Take the band gap of RbEr₂AsS₇ to be about 2.42 eV.

What is the band gap of ErMo₆Se₈? It has none, as it is a metal.